CeNi9Si4 is a metal (Eg = 0 eV).

NiB has no band gap: it is a metal.

How wide is the band gap in NiGa2S4? It's 1.5 eV.

NdNiO3's band gap is 0.2 eV.

NiAl2O4 is known to have a band gap of 3.34 eV.

For SrNi2P2, the band gap is zero.

It takes around 1.35 eV to lift an electron across the band gap of Li2NiSn3S8.

DyNiSb (Eg = 0.13 eV) is a narrow-gap material.

NiTa3S6 has a band gap of 0 eV. It is a metal.

The band gap of LuNi4P2 is 0 eV, as it is metallic.